Experimental results

- SrAl2O4 (P21): unit cell (measured) a = 8.447 Å, b = 8.816 Å, c = 5.163 Å
- H3CN2O (P21/c, 296 K): unit cell (measured) 8.57 Å³ per atom
- Ba3GaS4Cl (Pnma, 153 K): unit cell (measured) a = 12.264 Å, b = 9.557 Å, c = 8.427 Å, 27.44 Å³ per atom
- CeSiBO5 (P31): unit cell (measured) a = 6.844 Å, c = 6.7 Å, 11.32 Å³ per atom